The valence and conduction bands of gallium phosphide (GaP) are separated by 2.26 eV. With a band gap of 2.83 eV, Zn0.76Ga0.24N0.24O0.76 is a semiconductor. Co2FeGa is metallic, so its band gap is 0 eV. CeGa2 is metallic, so its band gap is 0 eV. InGaS3 is a semiconductor with a band gap of 2.73 eV. Nb3Ga is a metallic conductor, and has no band gap. Going from In0.93Ga0.07As to zinc gallium selenide, the band gap rises from 0.48 eV to 2.2 eV. CuGa0.25In0.75Se2 is a semiconductor with a band gap of approximately 1.13 eV. Ga4SnS7 is a wide-gap material. Its band gap is around 3.1 eV.